K2Na2Sn3S8 is a semiconductor. Its energy gap is 2.38 eV.

Going from Cu2CdGeS1.6Se2.4 to Ce3Cl(SiS4)2, the energy gap rises from 1.61 eV to 2.77 eV.

How wide is the energy gap in gallium sesquisulfide? It's 2.84 eV.

Y4GaSbS9 is a semiconductor whose energy gap is 2.06 eV.

The accepted value for the energy gap of SnS1.74Se0.26 is 1.92 eV.

CeErS3 is a semiconductor with an energy gap of 1.3 eV.

Mg(ScS2)2 is a semiconductor whose energy gap is 3.0 eV.

For Cu3Cd2In3S8, E_g = 1.43 eV.

With an energy gap of 2.73 eV, C22H22N2O2S2 is a semiconductor.